With a band gap of 0.1 eV, InAs0.4Sb0.6 is a narrow-gap material.

Consider PrZnAsO, which has a band gap of around 1.9 eV.

The band gap of AsI3 is 2.08 eV.

Take the band gap of GaAs to be 1.42 eV.

The band gap of KSnAs is 0.65 eV.

The band gap of BAs is around 1.82 eV.